Consider Cd0.2945Hg0.7055Te, which has an energy gap of 0.22 eV. The energy gap in HgGa2S4 amounts to 2.84 eV. Li2HgSnSe4 is a semiconductor whose energy gap is 1.93 eV. Hg2Cl2 exhibits an energy gap of about 3.5 eV. For In1.2Ga0.8HgSe4, the energy gap is 1.79 eV. What is the energy gap of Hg5In2Te8? It is approximately 0.7 eV.